Table 4. Band-gap energy of some solids
Material	E_g (eV)
BiSeBr	1.5
BiCu	0
BiZn2VO6	2.4
Bi4O7	1.82